When GaP (F-43m, at room temperature, by spectroscopic ellipsometry, on a film) is measured, the spin orbit splitting is 0.08 eV.